Bandgap
- C4H10N2O4: 5.1 eV
- Ca2ZnN2: 1.6 eV
- V3AsN: 0 eV
- C24H66N6O3Bi3I17: 1.59 eV
- C16H24Br2Cl2CuN2: 2.09 eV
- C28H20F4N6: 0.81 eV